Energy gap
- Ga₂GeSnSe₆: 1.98 eV
- TaGe₂: 0 eV
- Na₂ZnGe₂S₆: 3.25 eV
- Ge0.969Ga0.026Mo0.005O2: 4.6 eV
- Ge₁₀Ir₄Y₅: 0 eV
- Ru₂Ge₃ (high-temperature): 0.34 eV
- RuGe: 0.15 eV
- CoGe: 0 eV
- SrCdGeSe₄: 1.9 eV
- Nb₃Ge: 0 eV